Going from CuIr2S4 to Cu3ScS3, the band gap rises from 0.15 eV to 1.86 eV.

UAuCu4 is a metallic conductor, and has no band gap.

CuPd has no band gap: it is a metal.